Rb2InP2S7 possesses a bandgap of 3.23 eV.

Rb2Te (Eg = 3.3 eV) is a wide-gap material.

With a bandgap of approximately 3.88 eV, RbLaTa2O7 is a wide-gap material.

Rb2TeCl6 is a semiconductor with a bandgap of approximately 2.38 eV.

The bandgap of Rb4Pb(PSe4)2 is about 2.22 eV.

CaRbFe4As4 is metallic, so its bandgap is 0 eV.

The accepted value for the bandgap of RbZn4As3 is 0.58 eV.

SrRbFe4As4 is a metal (Eg = 0 eV).

The valence and conduction bands of RbCl are separated by approximately 8.29 eV.

What is the bandgap of RbHgSbSe3? It is 1.75 eV.